The forbidden gap of Ti₂SC is 0 eV, as it is metallic.

SrTi(PO₄)₂ exhibits a forbidden gap of approximately 3.6 eV.

Consider MgTi(NiSb)₂, which has a forbidden gap of 0.22 eV.

What is the forbidden gap of Ti0.75Zr0.25? It has none, as it is a metal.